Ba0.75Sr1.25ZnWO6 possesses a gap of approximately 3.58 eV. Zn0.11Cd0.89Se has a gap of about 1.82 eV. Zinc sulphide is a wide-gap material with a gap of 3.67 eV. The gap in Sr2Ni0.6Zn0.4TeO6 amounts to 3.8 eV. With a gap of around 3.38 eV, lithium zinc thiophosphate is a wide-gap material. Zn0.76Ga0.24N0.24O0.76 is known to have a gap of around 2.83 eV. AgZnPS4 is a semiconductor. Its gap is around 2.76 eV. Zinc monoarsenide (ZnAs) and K2ZnS2 have gaps of 0.9 and 3.9 eV, respectively. The conduction band of lithium zinc arsenide (LiZnAs) lies about 1.51 eV above its valence band.